KClO4 has a 6.0 eV bandgap.

The valence and conduction bands of Te2P2O9 are separated by about 4.3 eV.

It takes around 2.8 eV to lift an electron across the bandgap of AgNbO3.

Take the bandgap of UO3 to be about 2.3 eV.

How wide is the bandgap in Bi7O5F11? It's about 4.05 eV.

RbAu(IO3)4 exhibits a bandgap of approximately 2.5 eV.